Pb14As6S23
Band gap: 1.38 eV

InSb2Se4Br
Band gap: 1.35 eV